The band gap in Li0.2Na0.8AsSe2 amounts to around 1.57 eV.

The conduction band of GaP0.8As0.2 lies about 2.2 eV above its valence band.

Zinc silicon diarsenide is characterized by a band gap of 1.7 eV.

Take the band gap of Tl3AsS4 to be 1.8 eV.